UCu2Si2 has no forbidden gap: it is a metal. For UBe13, the forbidden gap is zero. USb2 has a forbidden gap of 0 eV. It is a metal. The forbidden gap of UB12 is 0 eV, as it is metallic. UMn2 has a forbidden gap of 0 eV. It is a metal. UIr3 has a forbidden gap of 0 eV. It is a metal. For Pd2SnU2, the forbidden gap is zero. UGe3 is a metal (E_g = 0 eV). USnAu has a forbidden gap of 0 eV. It is a metal. UAu2In is a metal (E_g = 0 eV).